The accepted value for the band gap of Pr0.5Sr0.5MnO3 is 0.3 eV. For Co₂MnSi, the band gap is zero. The band gap of Mn₂Ga is 0 eV, as it is metallic. The band gap in BiMn₂O₅ amounts to 1.2 eV. Mn₄Si₇ has a band gap of 0.6 eV. DyMn₂O₅ possesses a band gap of around 1.78 eV. What is the band gap of MnHg? It has none, as it is a metal. The accepted value for the band gap of NaSn0.5Mn0.5S2 is 0.7 eV. How wide is the band gap in SrMnGe₂O₆? It's 3.39 eV. KMnCuTe₂ has a 0.95 eV band gap.